Experimental results

Experiment gives BaHo2NiO5 (Immm) a unit cell of a = 3.764 Å, b = 5.758 Å, c = 11.345 Å, 13.66 Å³ per atom.
Experiment gives Li2MgSnSe4 (Pmn21, orthorhombic diamond-like, 296.15 K) a unit cell of a = 8.402 Å, b = 7.181 Å, c = 6.728 Å.
Experiments find that LiFePO4 (Pnma) has a unit cell of a = 10.332 Å, b = 6.01 Å, c = 4.692 Å, 10.41 Å³ per atom.
Experiments find that ZnH10C4N10Cl2 (C2/c, 120 K) has a unit cell of 11.06 Å³ per atom.
Experiment gives C11H8ClN3O (P-1, 298 K) a unit cell of 10.79 Å³ per atom.
Experiments find that AgInS2 (I-42d) has a unit cell of a = 5.829 Å.
Experiments find that Eu3S4 (I-43d) has a unit cell of a = 8.314 Å, 20.52 Å³ per atom.
Experiments find that MgPH13O9 (R3, 108 K) has a unit cell of a = 8.828 Å, c = 9.104 Å, 8.53 Å³ per atom.
Experiments find that TlMoF6 (R-3, powder) has a unit cell of c = 7.885 Å.
Experiment gives BaCu3O4 (Cmmm) a unit cell of a = 5.54 Å, b = 10.97 Å, c = 3.94 Å, 14.97 Å³ per atom.
Experiment gives CsSmCdSe3 (Cmcm, 153 K) a unit cell of a = 4.3 Å, b = 15.779 Å, c = 11.201 Å, 31.66 Å³ per atom.
Experiments find that Dy2InAu2 (P4/mbm) has a unit cell of a = 7.841 Å, c = 3.739 Å, 22.99 Å³ per atom.
Experiment gives Sr2CuWO6 (I4/m, powder) a unit cell of a = 5.429 Å, c = 8.417 Å.
Experiments find that Tl2Ag3P3O12 (C2/c, 293 K) has a unit cell of 13.16 Å³ per atom.
Experiment gives B4C (R-3m) a unit cell of a = 5.6 Å, c = 12.07 Å.
Experiments find that CsMnP3HO10 (C2) has a unit cell of 14.49 Å³ per atom.
Experiment gives BH7C5NClO2 (Pc, 293 K) a unit cell of 10.64 Å³ per atom.
Experiment gives PrRhC2 (Amm2, powder, orthorhombic Amm2) a unit cell of a = 3.688 Å, b = 4.71 Å, c = 6.612 Å.
Experiments find that C8H8NO2 (P-1, 296 K) has a unit cell of 9.31 Å³ per atom.
Experiments find that Pr3AlN (Pm-3m, powder) has a unit cell of a = 4.971 Å.
Experiments find that YCd3 (Fm-3m) has a unit cell of a = 7.412 Å, 25.45 Å³ per atom.
Experiments find that FeH14N4Cl4O2 (P21/c) has a unit cell of 10.43 Å³ per atom.
Experiments find that Er2CdS4 (Fd-3m, powder) has a unit cell of a = 11.118 Å.
Experiments find that LiScSi2O6 (C2/c) has a unit cell of 11.01 Å³ per atom.